Ca2CdTeO6 is characterized by a bandgap of about 3.9 eV.

Pb3Ca has a bandgap of 0 eV. It is a metal.

What is the bandgap of Ca2PbO4? It is approximately 2.94 eV.

The valence and conduction bands of Ca2SnS4 are separated by 2.32 eV.

$E_g$(CaSnO3) = 4.4 eV.

Ca2.5Sr0.5Ti2O7 has a 3.9 eV bandgap.

The bandgap in CaS amounts to 4.4 eV.

Consider Ca2Pb, which has a bandgap of 0.46 eV.

CaMg2N2's bandgap is about 3.2 eV.

For Pb0.4Ca0.3Sr0.3MoO4, $E_g$ = 3.4 eV.